| Crystal | E_g (eV) |
|---|---|
| Cu₃YTe₃ | 0.72 |
| Y₃Sc₂Al₃O₁₂ | 6.0 |
| YH₃ | 2.45 |
| Y₃GaS₆ | 2.88 |
| YFeO₃ | 2.6 |
| YCu₂ | 0 |